Bi2CrO6 exhibits a forbidden gap of 2.05 eV.

The forbidden gap of FeNbO4 (2.05 eV) is narrower than that of Al2O3 (sapphire) (9.0 eV).

Ag2Mo2O7 is a semiconductor. Its forbidden gap is 2.63 eV.

Bi2Mo0.94W0.06O6 is a semiconductor whose forbidden gap is approximately 2.56 eV.

BaSi2O2N2 has a wider forbidden gap (6.6 eV) than Bi12TiO20 (3.1 eV).

The forbidden gap of Y2GdSbO7 is around 2.44 eV.

How wide is the forbidden gap in Bi2Mo2O9? It's approximately 3.1 eV.

Ba2CaWO6 has a 3.6 eV forbidden gap.